Values from experiment

In the laboratory, Bi2Te3 (R-3m, along c, 15 K) shows a static permittivity of 75.